Consider PbVO₃Cl, which has an energy gap of around 2.25 eV.

The energy gap of GaV is 0 eV, as it is metallic.

VBe₁₂ is a metallic conductor, and has no energy gap.

VN is a metallic conductor, and has no energy gap.